Measured properties

- Sn (Fd-3m, film, 293 K): Optical conduction-electron concentration N per atom of tin in the metallic white (β-tin) structure instead of diamond, at 293 K, from infrared optical constants. N is the Drude weight with the free-electron mass (unscreened plasma frequency squared = 4πNe²/m), against 4 valence electrons per atom. It is β-tin's own value, not a difference from diamond tin: value (lab-measured) 1.3 electrons per atom